Take the band gap of Cs₂HfCl₆ to be 5.6 eV.

The band gap of PbCl₂ is approximately 4.88 eV.

It takes 1.58 eV to lift an electron across the band gap of Re₆Se₈Cl₂.

Another example is CsPbBrCl₂, with a band gap of around 2.88 eV.